| Crystal | Band gap (eV) |
|---|---|
| PbBiO2Br | 2.47 |
| Ag2GeO3 | 1.8 |
| Ba2MnO2Ag1.86Se2 | 1.18 |
| Cd2Os2O7 | 0.08 |